CuLaPbS3 is characterized by a gap of about 1.5 eV. Take the gap of Cs2Hg6S7 to be 1.63 eV. Tl2Hg3S4 has a 2.05 eV gap. The accepted value for the gap of Hf3SeS5 is about 1.73 eV.